With a band gap of 3.4 eV, Nb2O5 is a wide-gap material.

Sr2CrNbO6 exhibits a band gap of 2.36 eV.

Take the band gap of CsCa2Nb3O10 to be 3.65 eV.

With a band gap of 3.12 eV, NbAgSe2O7 is a wide-gap material.

Nb3Tl has no band gap: it is a metal.

Consider Bi2InNbO7, which has a band gap of around 2.7 eV.